Reported measurements

[lab-measured] HoSi2Ni2 (I4/mmm): unit cell = a = 3.938 Å, c = 9.527 Å, 14.77 Å³ per atom
[lab-measured] La3Pd4Si4 (Immm, polycrystal, 295 K): unit cell = a = 4.236 Å, b = 4.29 Å, c = 24.54 Å
[lab-measured] PdTe0.18Sb0.82 (P63/mmc): unit cell = c = 5.604 Å
[lab-measured] C10H10F6IN2P (C2/m, 170 K): unit cell = a = 13.683 Å, b = 6.749 Å, c = 8.405 Å
[lab-measured] TaS2 (Fmm2): unit cell = a = 3.293 Å, b = 22.5 Å, c = 5.679 Å, 35.06 Å³ per atom
[lab-measured] Sn0.792In0.144Pd3.064 (Pm-3m): unit cell = a = 3.983 Å
[lab-measured] Pr4Se3O4 (Amm2): unit cell = c = 12.926 Å
[lab-measured] FeAlO3 (R-3c): unit cell = a = 4.915 Å, c = 13.404 Å
[lab-measured] ThH6C2NF5 (P21/c, 150 K): unit cell = 9.34 Å³ per atom
[lab-measured] LaO0.5F0.5BiSSe (P4/nmm, tetragonal layered BiS2-type, 113 K): unit cell = a = 4.111 Å, c = 13.601 Å
[lab-measured] C5H7ON2Cl3 (P21/c, 153 K): unit cell = 12.31 Å³ per atom
[lab-measured] MgCuP (Pnma, powder): unit cell = a = 6.538 Å, b = 3.839 Å, c = 7.175 Å
[lab-measured] C9H6N2O5 (P-1, 293 K): unit cell = 10.42 Å³ per atom
[lab-measured] CaCrF5 (C2/c): unit cell = a = 9.005 Å, b = 6.472 Å, c = 7.533 Å
[lab-measured] In2O3 (Ia-3, powder): unit cell = a = 10.09 Å
[lab-measured] YRh3B0.75C0.25 (Pm-3m): unit cell = a = 4.151 Å
[lab-measured] Y0.8Bi0.2FeO3 (Pnma, orthorhombic perovskite, Pnma setting, 300 K): unit cell = a = 5.297 Å, b = 5.585 Å, c = 7.622 Å
[lab-measured] TiPbO3 (P4mm, powder, 300 K): unit cell = a = 3.901 Å, c = 4.15 Å
[lab-measured] Ir0.7Cu0.3O2 (P42/mnm): unit cell = a = 4.502 Å, c = 3.143 Å
[lab-measured] SbH14C4Cl5O2 (Pnma, 223 K): unit cell = a = 8.573 Å, b = 11.858 Å, c = 14.899 Å, 14.56 Å³ per atom
[lab-measured] Mg3TiNi2 (Fd-3m): unit cell = a = 11.618 Å
[lab-measured] Na3Hg2 (P42/mnm, 193 K): unit cell = a = 8.459 Å, c = 7.708 Å, 27.57 Å³ per atom
[lab-measured] TaSi2 (P6422): unit cell = a = 4.784 Å, c = 6.57 Å, 14.47 Å³ per atom
[lab-measured] K6MnS4 (P63mc): unit cell = a = 9.873 Å, c = 7.645 Å, 29.33 Å³ per atom
[lab-measured] CaIr0.5Pt0.5O3 (Cmcm): unit cell = a = 3.136 Å, b = 9.892 Å, c = 7.317 Å
[lab-measured] Ti3Cu3O (Fd-3m): unit cell = a = 11.24 Å, 12.68 Å³ per atom
[lab-measured] NaVH2O2F4 (Pna21, 100 K): unit cell = a = 9.96 Å, b = 9.442 Å, c = 4.819 Å, 11.33 Å³ per atom
[lab-measured] H3C2SN (P63/m, 293 K): unit cell = a = 8.898 Å, c = 6.947 Å, 11.34 Å³ per atom
[lab-measured] Mg0.5Fe0.5Sb2O4 (P42/mbc, powder, schafarzikite type, tetragonal): unit cell = a = 8.542 Å, c = 5.93 Å
[lab-measured] AuSe (C2/m, powder): unit cell = c = 6.266 Å
[lab-measured] AlB2 (P6/mmm, film, 1 layer, 30 K): unit cell = a = 2.98 Å
[lab-measured] C5H5O (P-1, 100 K): unit cell = 9.64 Å³ per atom